Band gap
- Sr2CdTeO6: 3.8 eV
- CsCdSmSe3: 2.47 eV
- Zn0.05Cd0.95S: 2.48 eV
- cadmium gallium selenide (CdGa2Se4): 2.43 eV